Take the band gap of Ba₃Ta₂Se₉ to be approximately 1.6 eV. MnTa₄S₈ is a metal ($E_g$ = 0 eV). It takes 3.8 eV to lift an electron across the band gap of RbWTaO₆. The accepted value for the band gap of KBa₂Ta₃O₁₀ is about 3.5 eV. What is the band gap of Ta₂N? It has none, as it is a metal. With a band gap of approximately 3.35 eV, Cd₂Ta₂O₇ is a wide-gap material.